The band gap of ZnS0.5Te0.5 is approximately 2.36 eV. Cobalt disulphide has a band gap of 0 eV. It is a metal.